Fe(IO3)3's band gap is about 2.1 eV.

LaGaS2O and CsMoO3(IO3) have band gaps of 3.0 and 3.1 eV, respectively.

It takes around 0.45 eV to lift an electron across the band gap of Mn2O3.

It takes 4.2 eV to lift an electron across the band gap of CsIO3.

SnO is a semiconductor with a band gap of around 0.7 eV.